ScOs1.91Si2.09 (Pbcm) was studied experimentally, and its unit cell equals a = 7.711 Å, b = 7.367 Å, c = 5.219 Å.
As measured, SnS2 (P-3m1, CdI2-type layered) is found to have a unit cell of c = 5.89 Å.
As measured, Al2CuCl8 (P21/c, 293 K) is found to have a unit cell of 26.95 Å³ per atom.
Cu0.9Co0.1MnSb (F-43m, half-Heusler C1b, 300 K) was studied experimentally, and its unit cell equals a = 6.088 Å.